Measured properties

LaEuI4 (C2/c): Mean Sr-I bond length (eightfold coordination) when all the Eu of EuLaI4 is replaced by Sr, in isotypic SrLaI4; longer than the mean Eu-I bond of 341.7 pm in EuLaI4 by measurement -> value 344.2 pm